| Material | $E_g$ (eV) |
|---|---|
| chromium gallium carbide (Cr2GaC) | 0 |
| chromium arsenide | 0 |
| holmium chromite (HoCrO3) | 3.29 |
| chromium monoantimonide | 0 |
| chromium (Cr) | 0 |
| cadmium chromium sulfide | 1.6 |